Tl4GeS4 is a semiconductor with an energy gap of 2.1 eV. The valence and conduction bands of Ge0.969Ga0.026Mo0.005O2 are separated by 4.6 eV.